Take the bandgap of K₃Cu₃Th₂S₇ to be approximately 2.49 eV.

The bandgap of Cu₂FeSnS₄ is 1.5 eV.